Reported measurements

- ZnS (F-43m, film): Fraction x of S replaced by Te at which the lattice constant of ZnS1-xTex, which grows with Te as Vegard's rule expects, matches that of the GaAs substrate: value (lab-measured) 0.37 Te fraction x